CeIn2Ni9 has a band gap of 0 eV. It is a metal.

The valence and conduction bands of K2Ce(PO4)2 are separated by 2.46 eV.

Ce4Sb3 is metallic, so its band gap is 0 eV.

For CeRhSn2, the band gap is zero.

CeIr5 is metallic, so its band gap is 0 eV.

Take the band gap of Ce3Sb4Au3 to be around 0.07 eV.

For Ce3Al, the band gap is zero.

K4Ce2Ta10O30 has a band gap of approximately 2.3 eV.

CeRhSi3 is metallic, so its band gap is 0 eV.

Ceria (CeO2)'s band gap is 3.2 eV.